| Compound | E_g (eV) |
|---|---|
| Cs2SnI5.28Br0.72 | 1.29 |
| rubidium germanium bromide (RbGeBr3) | 2.74 |
| Cs2SnCl2.35Br3.65 | 3.4 |
| thallium bromide | 2.68 |
| InSb2Se4Br | 1.35 |
| CsPb2Cl0.93Br4.07 | 3.88 |
| indium monobromide (InBr) | 2.13 |
| lead(II) bromide | 4.23 |
| Cs2NaLu0.995Ce0.005Br6 | 6.46 |
| Cs2BiAgBr6 | 2.19 |